Measured properties

compound & method & band gap [eV] \\
\hline
DyVO4 (I41/amd, nanostructure, diffuse reflectance) & experiment & 3.86 \\
PbHg3Ti4O12 (Im-3, powder, cubic A-site-ordered quadruple perovskite, UV-Vis-NIR absorption) & experiment & 2.12 \\
FeSb2 (Pnnm, orthorhombic Pnnm, temperature-dependent optical conductivity, along b) & experiment & 0.02 \\
Cu2NiGeS4 (I-4, film) & experiment & 1.8 \\
Cu2BaSnS4 (P31, film, trigonal P31, spectroscopic ellipsometry with Elliott fit, 300 K) & experiment & 2.13 \\
La2O3 (P-3m1, optical spectra (Kimura et al. 2000)) & experiment & 5.34 \\
Na3Sb (P63/mmc, film, optical absorption and photoconductivity) & experiment & 1.1 \\
ZnSnAs2 (I-42d) & experiment & 0.65 \\
Sb2S3 (Pnma, orthorhombic stibnite, optical absorption) & experiment & 1.7 \\
GaAs0.977Bi0.023 (F-43m, contactless electroreflectance, 300 K) & experiment & 1.24 \\
ZnSe0.947O0.053 (F-43m, free-exciton photoluminescence versus temperature, 0 K) & experiment & 2.44 \\
Zn1.5Cd1.5P2 (P42/nmc, film, 300 K) & experiment & 1.06 \\